The band gap in Y3Sc2Al3O12 amounts to 6.0 eV.

The band gap of ZnS0.7O0.3 (3.1 eV) is narrower than that of TaO2F (4.1 eV).

AgIO3 has a 3.4 eV band gap.

What is the band gap of NdO? It has none, as it is a metal.

The conduction band of Gd2Sn2O7 lies 4.9 eV above its valence band.

The accepted value for the band gap of LiB3O5 is 7.78 eV.

Consider KBiO3, which has a band gap of 2.04 eV.

For CaFeOS, $E_g$ = 1.43 eV.

For Cd2Os2O7, the band gap is 0.08 eV.